Energy gap
- CsSnCl0.3Br2.7: 1.87 eV
- Cs3Bi0.8Sb1.2Br9: 2.45 eV
- CsPbBr0.9Cl2.1: 2.72 eV
- Cs3Bi2I6Br3: 2.05 eV
- Cs2SnCl5.11Br0.89: 4.42 eV
- CsSn0.66Ge0.34Br3: 1.9 eV